Band gap
- Er3GaS6: 3.08 eV
- B2S3: 3.7 eV
- SnS0.4Se1.6: 1.41 eV
- Cu3AsS4: 1.24 eV
- S: 2.6 eV
- LaS1.86Se0.14: 2.5 eV